| Compound | Bandgap (eV) |
|---|---|
| cesium hafnium chloride | 5.6 |
| thorium nitride chloride (ThNCl) | 3.79 |